Take the band gap of Sb0.4Bi0.6SeI to be 1.34 eV. The accepted value for the band gap of BiSI is about 1.63 eV. The valence and conduction bands of AgBiSe2 are separated by 0.6 eV. The band gap in C24H66N6O3Bi3I17 amounts to around 1.59 eV.